Table 8. Band gap of some solids
Material	$E_g$ (eV)
ScV0.2P0.8O4	4.18
TlSbP2Se6	1.68
Ga0.51In0.49P	1.9
Tl3Bi3(PS4)4	1.88
MnP4 (C2/c)	0.28
IrP2	1.1